SrSm2Al2O7 (I4/mmm, polycrystal, 94.8% dense) was studied experimentally, and its mean speed of sound equals 4.687 km/s.

Fe1.01Se (P4/nmm, powder, tetragonal PbO-type, 296 K) was studied experimentally, and its mean speed of sound equals 2.05 km/s.